NaK₃Sn₃Se₈ has a wider band gap (2.2 eV) than Pb0.8Sn0.2S (1.22 eV). The band gap of LaNiSn is 0 eV, as it is metallic. Si0.096Ge0.882Sn0.022 is characterized by a band gap of about 0.74 eV. What is the band gap of Sn (white)? It has none, as it is a metal. How wide is the band gap in Li₂MnSn₃S₈? It's 1.28 eV.